$E_g$(KLaTiO4) = 4.09 eV.

Potassium pentadecaphosphide is characterized by a band gap of around 1.8 eV.

KCa2Fe4As4F2 is a metal ($E_g$ = 0 eV).

The band gap in KCdCO3F amounts to approximately 5.11 eV.

KCeSe4 is characterized by a band gap of around 1.59 eV.

For potassium tetratitanate, the band gap is 3.54 eV.